CaAs (P-62m) | lab-measured | unit cell a = 7.858 Å, c = 5.921 Å, 26.39 Å³ per atom
UMn2 (Fd-3m) | lab-measured | unit cell a = 7.157 Å, 15.28 Å³ per atom
Fe4Bi2O9 (Pbam) | lab-measured | unit cell a = 7.905 Å, b = 8.428 Å, c = 6.005 Å, 13.34 Å³ per atom
ScGaCuNi (Fm-3m) | lab-measured | unit cell a = 6.05 Å